| Compound | Band gap (eV) |
|---|---|
| Ga2Se0.6Te2.4 | 1.2 |
| LiBa₂GaS₄ | 3.54 |
| FeGa2.466Al0.534 | 0.35 |
| GaSe0.32Te0.68 | 1.77 |
| InGaZn₉O₁₂ | 3.02 |
| NiGa₂S₄ | 1.5 |
| UGa₂ | 0 |
| BaGa₄Se₇ | 2.64 |
| Ga2.5As1.5Se1.5 | 1.6 |
| FeGa2.634Al0.366 | 0.4 |